What is the bandgap of calcium magnesium nitride? It is 3.2 eV. Nb₃Al₂N is a metal, with no bandgap. C₄H₈N₂O₃ is a wide-gap material. Its bandgap is about 4.95 eV. How wide is the bandgap in Ca₅As₂(NH)₂? It's 2.01 eV.